Consider TlSn2I5, which has a band gap of about 2.14 eV. Going from SbI3(S8)3 to BiOIO3, the band gap rises from 2.52 eV to 3.2 eV. For CsSnIBr2, E_g = 1.65 eV. Cs2Sn2IBr5 is characterized by a band gap of 1.71 eV. Mercury(II) bromide iodide (HgIBr) (E_g = 2.7 eV) is a semiconductor.